With a bandgap of 2.53 eV, C5H6IN3O2 is a semiconductor.

SrAlGe has a bandgap of 0 eV. It is a metal.